| Material | Band-gap energy (eV) |
|---|---|
| ScMo₆S₈ | 0 |
| Pb₁₄As₆S₂₃ | 1.38 |